NdInO3 has a wider band gap (4.13 eV) than Tl2In2SeS3 (2.19 eV).